The forbidden gap of IrOs3 is 0 eV, as it is metallic. With a forbidden gap of approximately 0.9 eV, iridium disulphide (IrS2) is a semiconductor. Ta3Ir is metallic, so its forbidden gap is 0 eV. Be5Ir is a metal (Eg = 0 eV).